Task: give the experimental result for TiO2 (P42/mnm, at room temperature, by nuclear magnetic resonance, on a powder, for Ti).
Answer: field gradient asymmetry 0.19

Task: give the experimental result for CaH2 (Pnma, give or take 0.2, by solid-state nuclear magnetic resonance, on a powder, for Ca).
Answer: field gradient asymmetry 0.7

Task: give the experimental result for SrSnO3 (Pnma, by nuclear magnetic resonance, for Sr).
Answer: field gradient asymmetry 0.73

Task: give the experimental result for K2CrO4 (Pnma, at 295 K, by nuclear magnetic resonance, for Cr).
Answer: field gradient asymmetry 0.43

Task: give the experimental result for RbClO4 (Pnma, by nuclear magnetic resonance, on a single crystal, for Rb).
Answer: field gradient asymmetry 0.21

Task: give the experimental result for LiAlO2 (P41212, by nuclear magnetic resonance, on a single crystal, for Al).
Answer: field gradient asymmetry 0.656